The gap is 1.48 eV for Pb3Se2Br2, 0.29 eV for Cu2.95SbSe4, 0.75 eV for Se0.5Te0.5, 3.06 eV for K2Mg0.5Zn2.5Se4, 2.55 eV for CsAgPSe3, 2.08 eV for CsPbPSe4, 3.85 eV for calcium selenide (CaSe), 0.33 eV for Bi2Te2.1Se0.9, 2.88 eV for BaGa2SiSe6 and 1.72 eV for Sr2Sb2Se3O2.